Some typical values of the band gap are 2.35 eV for Rb1.54Cu0.77Ti7.23O16 and 2.64 eV for EuC4O4.